ScRuSi is a metal ($E_g$ = 0 eV).

The bandgap of ScCu is 0 eV, as it is metallic.

ScCuS2 is a semiconductor with a bandgap of about 2.05 eV.

Sc5Si3 is a metal, with no bandgap.

What is the bandgap of CeScO3? It is around 2.91 eV.

ScPdSi has no bandgap: it is a metal.

What is the bandgap of ScV0.4P0.6O4? It is around 3.61 eV.

The bandgap of Sc6OsTe2 is 0 eV, as it is metallic.

Sc(IO3)3 has a wider bandgap (4.52 eV) than ScBr3 (3.5 eV).